Values from experiment

composition	value (experimental) [1e-3 1/GPa]
GaCuO2 (R-3m): Linear compressibility of the hexagonal a axis, -(1/a)(da/dP), under hydrostatic pressure; positive means the axis shortens	1.96
ZnCO3 (R-3c, powder): Mean linear compressibility of the hexagonal a axis, -(Δa/a0)/ΔP, under hydrostatic pressure from 0 to about 8 GPa at room temperature; positive means that a shortens (second of two runs)	1.62
FeSe (Cmme, powder, 50 K): Linear compressibility -(1/b)(db/dP) along the longer in-plane axis b, at 50 K over 0-0.6 GPa (positive means contraction)	6.9
CaMg(CO3)2 (R-3, powder, along a, 873 K): Mean linear compressibility of the hexagonal a axis at 873 K, -(1/a0) da/dP, from a linear fit up to about 7 GPa. Positive means that a shrinks under pressure	2.5